| Compound | Band gap (eV) |
|---|---|
| CaC6 | 0 |
| PrPt2B2C | 0 |
| C16H22Cl6F2N2Sn | 4.24 |
| V8C7 | 0 |
| Na2Ca2(CO3)3 | 6.05 |
| ZnCaOS | 3.7 |
| dicalcium silicide | 0.9 |
| Ca2InSbO6 | 4.5 |
| Ca(ZnSb)2 | 0.26 |
| CaTa4O11 | 4.4 |